Measured properties

[experimental] HfNbTaTiVC5 (Fm-3m, load 0.05 N, 300 K): nanoindentation hardness = 29 GPa